Values from experiment

compound & method & Vickers hardness [GPa] \\
\hline
Ti3Au (Pm-3n, polycrystal, load 2.94 N) & experiment & 7.8 \\